PbClF
Bandgap: 5.2 eV

PbTa2V2O11
Bandgap: 2.24 eV

NbPbS3
Bandgap: 0 eV

Zn3Pb3TeP2O14
Bandgap: 4.9 eV

Pb5Sb8S17
Bandgap: 1.5 eV

Pb
Bandgap: 0 eV

PbSeO3
Bandgap: 3.17 eV

CsPb2Br5
Bandgap: 3.4 eV

Pb2Ge(SeO3)4
Bandgap: 4.1 eV

PbFe2Te4
Bandgap: 0.55 eV